AgBiO3 exhibits a gap of approximately 0.87 eV. The accepted value for the gap of K0.5Bi0.5TiO3 is 3.01 eV. NbO is a metallic conductor, and has no gap. Bi0.5Y0.5VO4 and NaYbO2 have gaps of 2.7 and 4.5 eV, respectively. Fe2Mo3O8's gap is approximately 1.0 eV. BaNbO(IO3)5 exhibits a gap of approximately 3.64 eV. SrPbO3 is a semiconductor whose gap is 1.76 eV. Another example is LiNb0.11Ta0.89O3, with a gap of 4.01 eV. TiSnO3 possesses a gap of approximately 1.82 eV.